Table 6. Band gap of some solids
Material	Eg (eV)
BaLa2ZnO5	4.7
CrVO4	2.6
RbCdCO3F	5.35
TaAgSe2O7	3.55